Experimental results

| composition | unit cell, experimental |
|---|---|
| Rb2CdO2 (Pbcn) | b = 6.291 Å |
| V2Cu3O8 (P-1) | 11.98 Å³ per atom |
| VPbSeO5F (Pbca, 293 K) | a = 8.147 Å, b = 13.026 Å, c = 9.812 Å, 14.46 Å³ per atom |
| C15H30InN3O3S3 (P-1, 203 K) | a = 9.588 Å, b = 9.74 Å, c = 13.79 Å |
| B12P2 (R-3m, ceramic, rhombohedral, hexagonal setting) | a = 5.992 Å, c = 11.861 Å |
| SrCaTi2O6 (Pnma, 300 K) | b = 7.739 Å |
| Li2AgPb (F-43m) | a = 6.678 Å |
| GdAgMg (P-62m) | a = 7.68 Å, c = 4.199 Å |
| Gd6MoO12 (Fm-3m, 90.05% dense) | a = 5.382 Å |
| Hf(WO4)2 (P213, 299 K) | a = 9.13 Å |
| NdFe4Cu3O12 (Im-3, 100 K) | a = 7.383 Å, 10.06 Å³ per atom |
| Ti5FeSb2 (I4/mcm) | a = 10.442 Å, c = 5.213 Å, 17.76 Å³ per atom |
| YAl2 (Fd-3m) | a = 7.857 Å |
| SrGe4O9 (P321, powder) | a = 11.34 Å, c = 4.75 Å |
| PbGaBO4 (Pnma) | a = 6.994 Å, b = 5.893 Å, c = 8.249 Å |
| ZnGa3Ni3 (Ia-3d) | a = 11.43 Å, 13.33 Å³ per atom |